Sr₂V₂O₇ is characterized by a bandgap of around 2.97 eV.

With a bandgap of about 0.22 eV, SrPd₃O₄ is a narrow-gap material.

Sr₂ScO₃CuS is a wide-gap material with a bandgap of approximately 3.17 eV.

What is the bandgap of SrCu₂As₂? It has none, as it is a metal.